Some typical values of the gap are 2.62 eV for Y2InSbO7, 0 eV for YPt2B2C, 0 eV for YHg3 and 0 eV for YMo6S8.